NbS3 (P-1): Lowest measured Ti fraction on the Nb site at which triclinic NbS3 has lost its Nb-Nb pairing and b-axis doubling and become monoclinic; crystals with x = 0.05 are still triclinic, so the crossover lies between x = 0.05 and 0.18 | measured | value 0.18 Ti fraction x in Nb(1-x)TixS3